The energy gap is 1.87 eV for CuGaS0.5Se1.5, 1.4 eV for CuTeCl, 0.95 eV for KMnCuTe2, 0 eV for KCu4S2Te, 1.5 eV for Sr2CuO3 and 3.0 eV for CuI.